Values from experiment

formula & method & band gap [eV] \\
\hline
Ho4O4Se3 (Cmcm, powder, diffuse reflectance) & experiment & 1.34 \\
ZrSnS3 (Pnma, powder, optical measurement) & experiment & 1.21 \\
Zn4B6O13 (I-43m, powder, absorption spectroscopy) & experiment & 5.82 \\
Ca3WO6 (P21/c, powder, diffuse reflectance) & experiment & 3.6 \\
Zn(SbO3)2 (P42/mnm, powder, UV-vis diffuse reflectance) & experiment & 3.35 \\
Al0.09Ga0.91N (F-43m, film, photoluminescence, 13 K) & experiment & 3.44 \\
NiS2 (Pa-3, cubic pyrite, optical spectroscopy) & experiment & 0.5 \\
TiS3 (P21/m, film, monoclinic, earlier measurement on films) & experiment & 1.1 \\
BiI3 (R-3, film, transmittance) & experiment & 1.71 \\
Tl2In2S3Se (C2/c, layered, TlInS2 structural analog, optical transmission and reflection, 300 K) & experiment & 2.18 \\
ZnCd2Se3 (P63mc, photoluminescence, 295 K) & experiment & 1.99 \\
Gd2FeCrO6 (P21/c, nanostructure, monoclinic double perovskite, UV-visible absorbance) & experiment & 2.0 \\
SrLa4Ti4O15 (P-3c1, powder, diffuse reflectance onset) & experiment & 3.82 \\
VO2 (P21/c, monoclinic M1 (low-temperature insulating), temperature-dependent resistivity) & experiment & 0.67 \\
Nd2O3 (P-3m1, optical measurement) & experiment & 4.4 \\
SrTi0.97Zr0.03O3 (Pm-3m, UV-visible absorption onset) & experiment & 3.15 \\
LaVO4 (P21/c, powder, monoclinic monazite, diffuse reflectance, 300 K) & experiment & 3.4 \\
Ag2Te (P21/c) & experiment & 0.06 \\
CaAs3 (P-1, roughly, at an unstated temperature, by magneto-infrared spectroscopy, on a single crystal) & experiment & 0.17 \\
Cs3Sb (Fm-3m, film, optical absorption and photoconductivity) & experiment & 1.6 \\
SbSeI (Pnma) & experiment & 1.66 \\
CeNbO4 (C2/c, powder, monoclinic fergusonite, diffuse reflectance, 300 K) & experiment & 3.25 \\
NaCl (Fm-3m) & experiment & 9.0 \\
LaTiO3 (Pnma, optical conductivity, 300 K) & experiment & 0.2 \\
Ag3SbS3 (R3c, powder, pyrargyrite, diffuse reflectance spectroscopy) & experiment & 1.84 \\
K0.8Ti1.73Li0.27O4 (Cmcm, powder, lepidocrocite-type layered titanate, UV-vis diffuse reflectance) & experiment & 3.79 \\
CdIn2S4 (Fd-3m, nanostructure, cubic spinel, UV-vis diffuse reflectance) & experiment & 2.25 \\
InGaZn9O12 (R-3m, powder, optical gap) & experiment & 3.02 \\
FeSi (P213, cubic B20, infrared reflectivity with Kramers-Kronig analysis, 10 K) & experiment & 0.07 \\
EuV2BiO8 (I41/amd, diffuse reflectance) & experiment & 2.64 \\
Al0.42Ga0.58N (F-43m, picosecond ultrasonics) & experiment & 4.4 \\
RbZnAgS2 (I4/mmm, UV-vis diffuse reflectance) & experiment & 2.05 \\